Laboratory data

Ba2ScSbO6 (Fm-3m, powder) | measured | unit cell a = 8.2 Å
BaFe2Se4 (I4/m, powder, 295 K) | measured | unit cell a = 8.015 Å, c = 5.494 Å
WCl4 (C2/m) | measured | unit cell a = 11.782 Å, b = 6.475 Å, c = 8.062 Å
C7H9AgI2N (P-1, 298 K) | measured | unit cell 13.71 Å³ per atom
C17H12F2N2S (P-1, 293 K) | measured | unit cell 10.95 Å³ per atom
ThAs (Fm-3m) | measured | unit cell a = 5.972 Å, 26.62 Å³ per atom
LiNbO3 (R3c, doped, ferroelectric R3c) | measured | unit cell a = 5.148 Å, c = 13.859 Å
Ca3Ti2O7 (Cmc21, powder, 295 K) | measured | unit cell c = 5.416 Å
Ho6WO12 (R-3) | measured | unit cell a = 9.758 Å, c = 9.314 Å, 13.48 Å³ per atom
Cu2GeS3 (Cc) | measured | unit cell a = 6.449 Å, b = 11.319 Å, c = 6.428 Å
DyCu5.60Ga6.40 (I4/mmm, 298 K) | measured | unit cell a = 8.612 Å, c = 5.171 Å
Ir0.88Co0.12O2 (P42/mnm, film) | measured | unit cell a = 4.46 Å, c = 3.1 Å
Cs2PdBr4 (C2/m, 295 K) | measured | unit cell a = 23.484 Å, b = 11.462 Å, c = 7.556 Å
NbBi3O7 (Fm-3m) | measured | unit cell a = 5.479 Å
Fe2SiO4 (Fd-3m, 293 K) | measured | unit cell a = 8.237 Å, 9.98 Å³ per atom
C20H12S (P-1, 200 K) | measured | unit cell 10.57 Å³ per atom
NaSn2 (C2/m, 150 K) | measured | unit cell 28.91 Å³ per atom
SbRu (Pnma) | measured | unit cell a = 5.961 Å, b = 3.702 Å, c = 6.58 Å, 18.15 Å³ per atom
DyInAu2 (Fm-3m) | measured | unit cell a = 6.885 Å, 20.40 Å³ per atom
C4H9O2N3 (Pna21, 290 K) | measured | unit cell a = 11.95 Å, b = 5.345 Å, c = 9.531 Å, 8.46 Å³ per atom
Cd2C6N5H4Cl3 (P212121, 150 K) | measured | unit cell a = 6.94 Å, b = 7.377 Å, c = 21.345 Å, 13.66 Å³ per atom
BeTl2F4 (Pnma, 50 K) | measured | unit cell a = 7.679 Å, b = 5.812 Å, c = 10.328 Å, 16.46 Å³ per atom
La2Si3Ni (P6/mmm) | measured | unit cell c = 4.367 Å
Na5ReO6 (C2/m) | measured | unit cell b = 9.731 Å